Forbidden gap
- C14H10: 3.9 eV
- C10H4N4S4: 2.61 eV
- C28H20F4N6: 0.81 eV
- lutetium nickel borocarbide (LuNi2B2C): 0 eV
- V6C5: 0 eV
- C6Li: 0 eV
- FeC2(SN)2: 3.2 eV
- Ti2InC: 0 eV
- scandium monocarbide (ScC): 0 eV
- Ti2GeC: 0 eV